Table 6. Band gap of some solids
Material	Eg (eV)
RbHfCuS3	1.7
HfMo2	0